Cu₂HgSnS₄
Bandgap: 0.9 eV

Cu₂MgSiS₄
Bandgap: 3.2 eV

Cu2ZnSn0.1Ge0.9S4
Bandgap: 2.2 eV

NiPS₃
Bandgap: 1.6 eV

C₃₀H₃₈N₂O₂S₂
Bandgap: 2.52 eV

CdEr₂S₄
Bandgap: 1.8 eV